Laboratory data

LaAgSb2 (P4/nmm, within the charge-density-wave state, by relaxation calorimetry, on a single crystal) was studied experimentally, and its superconducting temperature equals 0.27 K. La3Ni2B2N3 (I4/mmm, the lower end of 12–13 K) was studied experimentally, and its superconducting temperature equals 12 K. ZrOs2 (P63/mmc, by magnetisation, on a polycrystal) was studied experimentally, and its superconducting temperature equals 2.9 K. As measured, WB (I41/amd, by magnetic measurements) is found to have a superconducting temperature of 4.3 K. As measured, Ba2CaCu2O7Tl (P4/mmm) is found to have a superconducting temperature of 80 K. Mo6S8Tl (R-3) was studied experimentally, and its superconducting temperature equals 8.7 K.